Table 1. Band gap of some solids
Material	E_g (eV)
Bi2BrIO2	1.86
antimony sulfide bromide (SbSBr)	2.22
lanthanum tribromide	5.3
CsSnCl0.3Br2.7	1.87
Cs3Bi2I6Br3	2.05
Cs2AgTlBr6	0.95